The bandgap of LaTmS₃ (1.6 eV) is narrower than that of LaPO₄ (8.7 eV).

With a bandgap of 3.85 eV, BaLa₄Ti₄O₁₅ is a wide-gap material.

LaNb₃O₉ is known to have a bandgap of 3.22 eV.

Sr0.95La0.05TiO3 is a wide-gap material. Its bandgap is approximately 3.02 eV.

LaGe is a metal (E_g = 0 eV).

LiLaMgWO₆ (E_g = 3.7 eV) is a wide-gap material.

With a bandgap of around 3.9 eV, La₄Ti₃O₁₂ is a wide-gap material.

La₇Pd₃ has a bandgap of 0 eV. It is a metal.

What is the bandgap of LaBe₁₃? It has none, as it is a metal.